By experiment, one obtains for FeCO3 (R-3c, by Brillouin spectroscopy) an elastic constant C33 of 125 GPa.
By experiment, one obtains for Bi2Te3 (R-3m, 300 K) an elastic constant C33 of 47.68 GPa.
Measurements on CuGeO3 (Pmma) yield an elastic constant C33 of 74 GPa.
Measurements on HgCl (I4/mmm) yield an elastic constant C33 of 80.1 GPa.
By experiment, one obtains for GeO2 (P3221) an elastic constant C33 of 118.8 GPa.
By experiment, one obtains for ZnSb (Pbca, 300 K) an elastic constant C33 of 93.6 GPa.
By experiment, one obtains for MoS2 (P63/mmc, 2H) an elastic constant C33 of 52 GPa.
Measurements on C6H6 (Pbca, 250 K) yield an elastic constant C33 of 6.56 GPa.
By experiment, one obtains for Be (P63/mmc, 300 K) an elastic constant C33 of 356.7 GPa.
Measurements on Zr (P63/mmc) yield an elastic constant C33 of 164.8 GPa.
Measurements on InPS4 (I-4) yield an elastic constant C33 of 40.56 GPa.
By experiment, one obtains for C (P63/mmc, hexagonal graphite) an elastic constant C33 of 36 GPa.